For LaNbO4, E_g = 4.35 eV.

The band gap of La7Pd3 is 0 eV, as it is metallic.

LaLuO3 is an insulator with a band gap of 5.6 eV.

How wide is the band gap in La3Ga5.5Nb0.5O14? It's 3.95 eV.

La0.75Y0.25 is a metallic conductor, and has no band gap.

For LaPd2Si2, the band gap is zero.

Na2La2Ti3O10 has a 3.5 eV band gap.

LaPt5 is a metal, with no band gap.

La4Ti3O12 is a wide-gap material. Its band gap is about 3.9 eV.

How wide is the band gap in LiLaMgWO6? It's approximately 3.7 eV.